For LiBa2InS4, the band gap is 3.05 eV.

In0.14Ga0.86Sb possesses a band gap of about 0.55 eV.